By experiment, one obtains for SiRh (P21/c) a unit cell of 13.04 Å³ per atom.

Measurements on TaNiB2 (Pnma) yield a unit cell of a = 6.041 Å, b = 3.104 Å, c = 8.171 Å, 9.58 Å³ per atom.

Measurements on C6H9P2O6N2Cl (P-1, 100 K) yield a unit cell of 10.31 Å³ per atom.

Measurements on C6H4Br5Mo2Se4 (R-3, 100 K) yield a unit cell of a = 17.258 Å, c = 14.668 Å, 20.02 Å³ per atom.